Band-gap energy
- ZnS0.5Te0.5: 2.36 eV
- Tl4SiS4: 2.2 eV
- ZnYb2S4: 2.5 eV
- Li2CdGeS4: 3.15 eV
- ZnPS3: 3.4 eV
- GaS0.37Se0.63: 2.24 eV